Rb1.56Ni0.78Ti7.22O16 is characterized by a band gap of 2.45 eV. What is the band gap of Ni₁₂P₅? It has none, as it is a metal.